Laboratory data

| compound | unit cell, measured |
|---|---|
| K2Pd3Se4 (Fddd, powder) | a = 6.317 Å, b = 10.954 Å, c = 26.196 Å |
| CoN (F-43m, film, 100 nm) | a = 4.32 Å |
| LiCrP2O7 (P21, 296 K) | 11.38 Å³ per atom |
| ScAuGe (P63mc, powder) | c = 6.847 Å |
| RbYSe2O6 (Pnma, 298 K) | a = 13.759 Å, b = 5.746 Å, c = 8.769 Å, 17.33 Å³ per atom |
| PrSF (P4/nmm) | a = 3.963 Å, c = 6.927 Å, 18.13 Å³ per atom |
| PtBr3 (R-3) | a = 22.318 Å, c = 9.034 Å |
| CuInS1.6Se0.4 (I-42d, 300 K) | a = 5.572 Å, c = 11.227 Å |
| LaNi5 (P6/mmm) | a = 5.017 Å, c = 3.987 Å |
| In1.064Pd2.084Cu0.852 (I4/mmm) | a = 4.089 Å, c = 7.21 Å |
| Zr2SN2 (P63/mmc) | a = 3.611 Å, c = 12.818 Å, 14.47 Å³ per atom |
| Ag3CN3SO6 (P-1, 293 K) | 14.09 Å³ per atom |
| BiIO4 (Pca21, 296 K) | a = 5.658 Å, b = 11.039 Å, c = 5.748 Å, 14.96 Å³ per atom |
| Mo8V4Al3C7.2O1.8 (P63/mmc) | a = 2.99 Å, c = 23.21 Å |
| CsAu (Pm-3m) | a = 4.262 Å, 38.71 Å³ per atom |
| SiO2 (P3221, 298 K) | a = 4.914 Å, c = 5.405 Å |
| Pr2NCl3 (Ibam) | c = 6.107 Å |
| HoNi2B2C (I4/mmm) | a = 3.527 Å, c = 10.56 Å |
| YbFeGe (C2/m) | 18.36 Å³ per atom |
| MgSiO3 (Pnma, 298 K) | a = 4.933 Å, b = 6.902 Å, c = 4.78 Å, 8.14 Å³ per atom |
| H7C5N3 (P212121, 120 K) | a = 5.582 Å, b = 7.352 Å, c = 12.579 Å, 8.60 Å³ per atom |
| Si0.508Ti0.488Ni3.004 (Pm-3m) | a = 3.564 Å |
| NbH5C3NCl5 (Pna21, 293 K) | a = 13.627 Å, b = 10.111 Å, c = 7.926 Å, 18.20 Å³ per atom |
| KAl4Si2O12 (C2/c) | 12.42 Å³ per atom |
| KCrF3 (C2/m, powder, monoclinic perovskite (I112/m), I112/m setting, 10 K) | a = 5.807 Å, b = 5.814 Å, c = 8.587 Å |
| LiMn2O4 (Fd-3m, powder) | a = 8.237 Å |
| CsAsSe2 (P21/c, 292 K) | 33.99 Å³ per atom |
| C5H9NS2 (P-1, 293 K) | 10.80 Å³ per atom |
| LiAl0.8Zn0.2 (Fd-3m) | a = 6.335 Å |
| NaMn0.93Fe0.07PO4 (Pnma) | a = 10.522 Å |
| VH14C5Se2N2O7 (P21, 100 K) | 9.72 Å³ per atom |
| DyAsTe (Pnma, 153 K) | a = 7.495 Å, b = 4.025 Å, c = 9.829 Å |